Consider stannic oxide (SnO2), which has a band gap of about 3.6 eV.

KLaTiO4 is a wide-gap material. Its band gap is about 4.09 eV.